Measured properties

Task: give the experimental result for Sr2Cr2AsO3 (P4/nmm, powder, Sr2GaO3CuS type, 300 K).
Answer: unit cell a = 3.91 Å, c = 16.05 Å

Q: What unit cell has been measured for Ca0.85Y0.15F2.15 (Fm-3m, 293 K)?
A: a = 5.49 Å.

Q: What unit cell has been measured for BaCrO3 (P63/mmc, 6-layer polytype, powder, 295 K)?
A: a = 5.63 Å, c = 13.68 Å.

Task: give the experimental result for CdGeO3 (R-3).
Answer: unit cell a = 5.1 Å, c = 14.93 Å

Q: What unit cell has been measured for CuB2S4O16 (C2/c)?
A: 12.2 Å³ per atom.

Q: What unit cell has been measured for EuCo0.2Ni1.8P2 (I4/mmm)?
A: a = 3.94 Å, c = 9.45 Å.

Q: What unit cell has been measured for GaMo3 (Pm-3n, 45 K)?
A: a = 4.94 Å, 15.1 Å³ per atom.

Task: give the experimental result for ZnH4C4N6 (Pbca, 293 K).
Answer: unit cell a = 9.78 Å, b = 14.15 Å, c = 9.96 Å, 11.5 Å³ per atom

Task: give the experimental result for KZn4P3 (R-3m, 200 K).
Answer: unit cell a = 4.05 Å, c = 34.18 Å, 20.2 Å³ per atom

Task: give the experimental result for ErCoH8C6N6O4 (Cmcm, 100 K).
Answer: unit cell a = 7.28 Å, b = 12.58 Å, c = 13.46 Å, 11.9 Å³ per atom

Task: give the experimental result for Co3Mo3C0.62N0.38 (Fd-3m).
Answer: unit cell a = 11.07 Å

Task: give the experimental result for Cs2ZrAg2Te4 (C222).
Answer: unit cell a = 6.51 Å, b = 15.16 Å, c = 6.52 Å, 35.7 Å³ per atom